Calcium orthostannate (Ca2SnO4) is an insulator whose band gap is 5.05 eV.

Going from CuAl0.75Ga0.25O2 to cerium(IV) oxide, the band gap rises from 3.17 eV to 3.2 eV.

For Sr2MnGe2O7, E_g = 3.5 eV.

Consider BaCoSO, which has a band gap of 1.3 eV.

The band gap is 8.43 eV in KBe2BO3F2, against 2.96 eV in Sr3Ge2O4Se3.

Barium metatitanate (BaTiO3) has a 3.22 eV band gap.

The conduction band of europium orthoniobate lies 4.73 eV above its valence band.

Praseodymium scandate (PrScO3)'s band gap is around 4.74 eV.